Reported measurements

## SnTe (Fm-3m, polycrystal): Approximate solubility limit of Mn on the Sn site of rock-salt SnTe, in mol% MnTe, for samples air-quenched from the melt and sintered at 823 K; an X-ray estimate that may miss nanoprecipitates
Experimental results
value: 13 mol% MnTe